NbMg2 is a metal (E_g = 0 eV).

Mg2Ge is characterized by a bandgap of around 0.54 eV.

Mg2Si has a wider bandgap (0.78 eV) than Mg2Ge0.6Si0.4 (0.75 eV).

How wide is the bandgap in Sr2MgWO6? It's about 3.6 eV.

What is the bandgap of Mg2NiH4? It is 1.68 eV.

Hg3Mg5 is a metal (E_g = 0 eV).

MgB7 exhibits a bandgap of 1.9 eV.

Mg3As2 is a semiconductor whose bandgap is 2.6 eV.

How wide is the bandgap in MgTe? It's approximately 3.5 eV.